Table 2. Gap of some solids
Material	Eg (eV)
iridium diphosphide	1.1
B2Ir3La	0
iridium (Ir)	0
LiGa2Ir	0
UIrGa	0
UIr	0